uranium(IV) oxide (UO₂)
Band gap: 2.1 eV

FeGeU
Band gap: 0 eV